How wide is the forbidden gap in Sr2ScO3F? It's approximately 5.38 eV. BaTeH2(OF2)2 is known to have a forbidden gap of 5.9 eV.